Hf is a metal, with no band gap. HfGeTe4 is a semiconductor. Its band gap is approximately 0.6 eV. HfS1.36Se0.64 is known to have a band gap of 1.66 eV. With a band gap of 5.6 eV, Cs2HfCl6 is an insulator. HfIrSi has a band gap of 0 eV. It is a metal. The band gap of HfS0.8Se1.2 is 1.54 eV.